Reported measurements

| composition | unit cell, measured |
|---|---|
| Cs2HfMo3O12 (Cc) | 19.41 Å³ per atom |
| Ba3Tm2O5Cl2 (I4/mmm, 200 K) | a = 4.36 Å, c = 24.567 Å |
| PtSe2 (P-3m1, 1T bulk) | a = 3.727 Å |
| LiH3C6O2 (P21/c, 298 K) | 9.82 Å³ per atom |